Another example is MgCu2O3, with a forbidden gap of about 1.0 eV. CeMg2 is a metal (Eg = 0 eV). The conduction band of Mg2CoH5 lies 2.0 eV above its valence band. What is the forbidden gap of MgZn2? It has none, as it is a metal. Eg(MgSrSnSe4) = 1.8 eV. Mg2Cu has a forbidden gap of 0 eV. It is a metal.